| Compound | E_g (eV) |
|---|---|
| Zn0.92Cd0.08Se | 2.61 |
| CdF2 | 8.0 |
| Cd0.877Zn0.123Te | 1.58 |
| Ag2CdGeS4 | 2.32 |